AlHo (Pbcm, at 4.2 K, by magnetisation measurements) | experimental | magnetic order ferromagnetic
VF2 (P42/mnm, in a spiral along the c axis, at 1.3 K, by neutron diffraction, on a powder and single crystals) | experimental | magnetic order antiferromagnetic
PrP (Fm-3m, down to 4 K, by magnetic susceptibility) | experimental | magnetic order none
GdAg2 (I4/mmm, modulated, with k = (0.362, 0, 1), by neutron diffraction, at low temperature) | experimental | magnetic order antiferromagnetic
OsO2 (P42/mnm, by magnetisation measurements, on a single crystal) | experimental | magnetic order none
Ba2ScO3FeAs (P4/nmm, down to 4.2 K, by Mössbauer spectroscopy, on a polycrystal) | experimental | magnetic order none
SmCrO3 (Pnma, powder, orthorhombic perovskite) | experimental | magnetic order antiferromagnetic
FeGe (C2/m) | experimental | magnetic order antiferromagnetic
La2MgIrO6 (P21/c, in an A-type pattern, by neutron diffraction, on a powder, at low temperature) | experimental | magnetic order antiferromagnetic
BaMn2Bi2 (I4/mmm, ThCr2Si2-type tetragonal) | experimental | magnetic order antiferromagnetic
FeAs (Pnma, orthorhombic MnP-type, 4 K) | experimental | magnetic order antiferromagnetic
Cr1.5Pt4.5P (P4/mmm, tetragonal 1-5-1 layered structure) | experimental | magnetic order ferromagnetic
Ce3Ni2Sn7 (Cmmm, of the Ce moments, by resistivity and magnetisation, for Ce) | experimental | magnetic order antiferromagnetic
BaFeO2F (Pm-3m, powder, cubic perovskite, 4.2 K) | experimental | magnetic order antiferromagnetic
UIr3 (Pm-3m, from the magnetic susceptibility) | experimental | magnetic order none
Ca2CoTeO6 (P21/c, with canted moments, at 2.2 K, by neutron diffraction, on a powder) | experimental | magnetic order antiferromagnetic
EuMn2As2 (P-3m1, trigonal CaAl2Si2-type) | experimental | magnetic order antiferromagnetic
NaYbSe2 (R-3m, down to 0.05 K, from the specific heat, on single crystals) | experimental | magnetic order none
CsNiF3 (P63/mmc, with ferromagnetic ac planes stacked antiferromagnetically, by neutron diffraction, at low temperature) | experimental | magnetic order antiferromagnetic
EuSi2Au2 (I4/mmm, by Mössbauer spectroscopy, at low temperature) | experimental | magnetic order antiferromagnetic
CeTe3 (Cmcm, down to 1.8 K, by heat capacity and susceptibility, on a single crystal) | experimental | magnetic order antiferromagnetic
Co3B2O6 (Pnnm, on a powder) | experimental | magnetic order antiferromagnetic
NaVGe2O6 (P21/c, powder, monoclinic pyroxene) | experimental | magnetic order antiferromagnetic
CeAgAs2 (Pbcm, orthorhombic ordered variant of HfCuSi2 type) | experimental | magnetic order antiferromagnetic
NiSb2U (P4/nmm, of the U moments, for U) | experimental | magnetic order antiferromagnetic
LaNiPO (P4/nmm) | experimental | magnetic order none
MnC2(SN)2 (C2/m, at 1.5 K, by neutron diffraction, on a powder) | experimental | magnetic order antiferromagnetic
UTeP (I4/mmm, down to 4.2 K, by magnetic measurements, on single crystals and powders) | experimental | magnetic order ferromagnetic
LiCrO2 (R-3m, in a 120° pattern whose chirality is staggered along c, at low temperature) | experimental | magnetic order antiferromagnetic
CsVCl3 (P63/mmc, at low temperature) | experimental | magnetic order antiferromagnetic
EuPd3 (Pm-3m, on single crystals and polycrystals) | experimental | magnetic order none
YbGa5Co (P4/mmm, on a single crystal) | experimental | magnetic order none